Going from scandium tribromide to Gd3Sc2Ga3O12, the gap rises from 3.5 eV to 6.4 eV.

Sc6RhTe2 is a metallic conductor, and has no gap.

The gap of Sr3Sc2Cu2Se2O5 is 2.9 eV.

Sc6FeTe2 is a metallic conductor, and has no gap.

ScGa3 has no gap: it is a metal.